Some typical values of the bandgap are 1.93 eV for KPAuSe3 and 1.87 eV for Pr4Se3O4.